It takes 2.07 eV to lift an electron across the band gap of Na0.2K0.8AsSe2. The band gap of CaCsFe₄As₄ is 0 eV, as it is metallic. For Pb₉As₄S₁₅, the band gap is 1.6 eV. The band gap of NiAs is 0 eV, as it is metallic. The band gap of Pb₁₄As₆S₂₃ is approximately 1.38 eV. LaNi₂AsN is a metallic conductor, and has no band gap.